Take the gap of CsEuCl3 to be about 2.91 eV. For Cs2MgSn3Se8, the gap is approximately 1.92 eV.